BMo2 is metallic, so its band gap is 0 eV. How wide is the band gap in BAs? It's about 1.82 eV. BiB2O4(OH) has a band gap of 4.28 eV. Eg(Ga4B2O9) = 4.46 eV. Ru7B3 is a metal, with no band gap. B12Y is a metal, with no band gap. Ta7Fe3B8 is a metal, with no band gap. Another example is KZn2BO3Cl2, with a band gap of 6.39 eV. The band gap of BiB2O4F is 4.43 eV. Eg(YbB6) = 0.3 eV.